Band gap
- BaZr0.999Bi0.001O3: 4.9 eV
- La3Ir3O11: 0.06 eV